Measured properties

CuGaSe2 (I-42d, film, chalcopyrite, UV/visible spectroscopy) | experimental | band gap 1.62 eV
WS2 (P63/mmc, 2H) | experimental | band gap 1.35 eV
SmS (Fm-3m, black phase, NaCl-type, electrical resistivity) | experimental | band gap 0.09 eV
SnO2 (P42/mnm) | experimental | band gap 3.59 eV
CuGa0.95In0.05Se2 (I-42d, spectroscopic ellipsometry, 295 K) | experimental | band gap 1.65 eV
GaAs0.68P0.32 (F-43m, photoluminescence, 300 K) | experimental | band gap 1.8 eV
Ga2O3 (Pna21, film, kappa, orthorhombic, spectral photoconductivity) | experimental | band gap 4.59 eV
Mg2Ge (Fm-3m, extrapolated to 0 K, 0 K) | experimental | band gap 0.74 eV
FeCr2O4 (Fddd, optical conductivity onset from reflectivity, 10 K) | experimental | band gap 2.5 eV
CoTa2O5.85N0.1 (P42/mnm, doped, trirutile, UV-Vis diffuse reflectance) | experimental | band gap 3.02 eV
PbSe0.5Te0.5 (Fm-3m, optical gap, 300 K) | experimental | band gap 0.3 eV
YPdBi (F-43m, scanning tunnelling spectroscopy, 4.6 K) | experimental | band gap 0.1 eV